Eg(CsPbBr1.2Cl1.8) = 2.65 eV.

For Tl4PbI6, the band gap is about 2.35 eV.

The accepted value for the band gap of TlPbI3 is 2.3 eV.

K2Pb3C3O9F2 is a wide-gap material whose band gap is about 4.32 eV.

UPb3 has a band gap of 0 eV. It is a metal.

What is the band gap of Ca5MnPb3? It has none, as it is a metal.

For PbSbO2I, the band gap is approximately 2.48 eV.

The conduction band of Pb2P2Se6 lies around 1.88 eV above its valence band.

Take the band gap of CsPbBr0.3Cl2.7 to be 2.86 eV.

What is the band gap of PbTb2Te4? It is approximately 0.49 eV.